composition & method & band gap [eV] \\
\hline
Cs2TlAgBr6 (Fm-3m) & experiment & 0.9 \\
Zn3Ta2O8 (C2/c, powder, UV-Vis diffuse reflectance) & experiment & 4.5 \\
Cu2MnSnS4 (I-42m, film, optical band gap) & experiment & 1.5 \\
BiSeBr (Pnma, film, band-edge photoluminescence peak at room temperature) & experiment & 1.5 \\